For cerium sesquitelluride (Ce2Te3), E_g = 1.2 eV.

Ce4Si3S12 has a 2.38 eV forbidden gap.

The forbidden gap of CeCo2Si2 is 0 eV, as it is metallic.

CePtAl3 is metallic, so its forbidden gap is 0 eV.

Cerium diantimonide is a metal, with no forbidden gap.

Ce3Pt3Sb4 exhibits a forbidden gap of around 0.08 eV.

For CePt2In7, the forbidden gap is zero.

CeAuAl3 is a metal (E_g = 0 eV).

For cerium scandate (CeScO3), the forbidden gap is approximately 2.91 eV.

It takes 1.59 eV to lift an electron across the forbidden gap of KCeSe4.